Take the band gap of SrCuO2 to be about 1.42 eV. Another example is SrSe, with a band gap of 3.81 eV. Sr2SiS4 is characterized by a band gap of 4.35 eV. Another example is SrCl2, with a band gap of 7.5 eV.